Sn3PO4F3
Energy gap: 4.31 eV

HoMnO3
Energy gap: 1.35 eV

TiOF2
Energy gap: 2.97 eV

DyVO4
Energy gap: 3.72 eV

C5H6ClN3O2
Energy gap: 2.87 eV

K2Ti4O9
Energy gap: 3.54 eV

H2O
Energy gap: 7.4 eV

Ga4B2O9
Energy gap: 4.46 eV

BiMnO3
Energy gap: 0.9 eV

CuBi2O4
Energy gap: 1.75 eV